BaCuSF has a 3.2 eV band gap. CuGaSe0.75Te1.25 is known to have a band gap of 1.44 eV. SrCuO2 has a 1.42 eV band gap. CuAl0.5Ga0.5O2 has a band gap of around 2.84 eV. Cu2CdGeSe4 exhibits a band gap of 1.2 eV. Cu3LiSn2O6 has a wider band gap (2.2 eV) than Cu2.09Zn1.06Ge0.95Se4 (1.31 eV). ScCu is a metal, with no band gap. CsHfCuS3's band gap is 1.7 eV. RbHfCuS3 is a semiconductor whose band gap is around 1.7 eV.